Some typical values of the bandgap are 1.6 eV for Pb₄SeBr₆, 2.09 eV for C₁₆H₂₄Br₂Cl₂CuN₂, 2.47 eV for Cs3Bi1.2Sb0.8Br9, 2.58 eV for C₁₆H₂₂Br₆F₂N₂Sn, 2.62 eV for Rb₃Bi₂Br₉, 0.37 eV for Nb₃Br₈, 3.51 eV for Cs2SnCl2.57Br3.43, 1.48 eV for Pb₃Se₂Br₂, 3.4 eV for SnBr₂ and 2.19 eV for Cs₂BiAgBr₆.